La4InSbS9 is a semiconductor with a band gap of about 2.07 eV. BaCu3InS4 is a semiconductor whose band gap is 2.02 eV. Ba2ThS6 has a 2.46 eV band gap. EuS is known to have a band gap of approximately 1.65 eV.